ScAlAu₂ is a metal (E_g = 0 eV).

What is the band gap of B₁₂Sc? It has none, as it is a metal.

ScCuS₂ has a band gap of approximately 2.05 eV.

What is the band gap of Sc₃FeC₄? It has none, as it is a metal.

Ir₂Sc has a band gap of 0 eV. It is a metal.

NaSc(SeO₃)₂ is known to have a band gap of around 5.5 eV.